How wide is the band gap in Tl4Sn5S12? It's 1.51 eV. It takes 2.8 eV to lift an electron across the band gap of scandium sesquisulfide. KEuGeS4 has a band gap of 1.71 eV. Consider ZnPS3, which has a band gap of 3.4 eV.